Experimental results

## Ag3H9C5N2O8 (P-1, 293 K)
Measured results
unit cell: 11.31 Å³ per atom

## FeSbO4 (P42/mnm)
Measured results
unit cell: a = 4.639 Å

## PrCo9Si4 (I4/mcm, tetragonal derivative of NaZn13 type)
Measured results
unit cell: a = 7.789 Å, c = 11.513 Å

## Ta3I7 (Cmce)
Measured results
unit cell: a = 15.031 Å, b = 14.487 Å, c = 12.518 Å, 34.08 Å³ per atom

## GePb3O5 (P21)
Measured results
unit cell: 16.69 Å³ per atom

## GaPO4 (P3121)
Measured results
unit cell: a = 4.9 Å, c = 11.05 Å

## Y2Ti2S2O5 (I4/mmm, powder)
Measured results
unit cell: a = 3.77 Å, c = 22.806 Å

## Na3BiO4 (P2/c)
Measured results
unit cell: c = 5.65 Å

## SrCaTi2O6 (Pnma, 300 K)
Measured results
unit cell: c = 5.476 Å

## BaFe1.918Co0.082As2 (I4/mmm)
Measured results
unit cell: a = 3.96 Å, c = 12.999 Å

## Cu3As (I-43d)
Measured results
unit cell: a = 9.611 Å, 13.87 Å³ per atom

## Li8PtO6 (R-3)
Measured results
unit cell: a = 5.415 Å, c = 15.014 Å

## Al2CdTe4 (I-4, powder)
Measured results
unit cell: a = 6.01 Å, c = 12.21 Å

## Nd2Zr2O7 (Fd-3m, powder, cubic pyrochlore, 300 K)
Measured results
unit cell: a = 10.691 Å

## Gd2TeO2 (I4/mmm)
Measured results
unit cell: a = 3.962 Å, c = 12.532 Å, 19.67 Å³ per atom

## K2TaF7 (P21/c)
Measured results
unit cell: 15.75 Å³ per atom

## Ba2MgC6N6O6 (R-3, 153 K)
Measured results
unit cell: a = 6.979 Å, c = 16.976 Å, 11.37 Å³ per atom

## SmRh (Pm-3m)
Measured results
unit cell: a = 3.464 Å, 20.78 Å³ per atom

## Ag3AsS3 (R3c, powder, 299 K)
Measured results
unit cell: a = 10.816 Å, c = 8.695 Å

## Ni0.5Co1.5ScSbO6 (R3, 100 K)
Measured results
unit cell: a = 5.211 Å, c = 14.007 Å

## CaLi2Pb (Fm-3m)
Measured results
unit cell: a = 6.984 Å

## C9H7ClN2 (P-1, 200 K)
Measured results
unit cell: 10.61 Å³ per atom

## La2Te4O11 (C2/c)
Measured results
unit cell: 15.78 Å³ per atom

## LaNiC2 (Amm2)
Measured results
unit cell: a = 3.956 Å, b = 4.563 Å, c = 6.204 Å

## Fe0.5Co0.5B (Pnma)
Measured results
unit cell: a = 5.398 Å, b = 2.981 Å, c = 4.012 Å

## H7C5N3 (P42bc, 200 K)
Measured results
unit cell: a = 16.467 Å, c = 3.906 Å, 8.83 Å³ per atom

## RbPH2O3 (P21/c, 150 K)
Measured results
unit cell: 14.09 Å³ per atom

## Bi2Au5F21 (P41212)
Measured results
unit cell: a = 8.229 Å, c = 25.571 Å, 15.46 Å³ per atom

## CoS2 (Pa-3, powder, 298 K)
Measured results
unit cell: a = 5.534 Å

## Ba2InSbSe5 (Cmc21, 153 K)
Measured results
unit cell: a = 4.305 Å, b = 18.968 Å, c = 13.034 Å, 29.56 Å³ per atom

## Ti2.568Al1.392Ni0.04 (P63/mmc)
Measured results
unit cell: a = 5.775 Å, c = 4.656 Å

## Lu6Ni2Sn (Immm)
Measured results
unit cell: a = 9.141 Å, b = 9.279 Å, c = 9.71 Å, 22.88 Å³ per atom